CdMoTeO₆ is a wide-gap material. Its bandgap is about 3.59 eV. $E_g$(CdTiO₃) = 2.8 eV. For CdTm₂S₄, $E_g$ = 2.4 eV. Cd0.9Be0.1Te is characterized by a bandgap of about 1.72 eV. Consider CdGeAs₂, which has a bandgap of approximately 0.53 eV. The bandgap of Eu(CdSb)₂ (0.52 eV) is narrower than that of CdI₂ (3.5 eV). Cd₅Te₄Se is known to have a bandgap of 1.43 eV. K₂CdSnS₄ exhibits a bandgap of 2.2 eV. How wide is the bandgap in Cu₂CdGeS₄? It's 2.05 eV.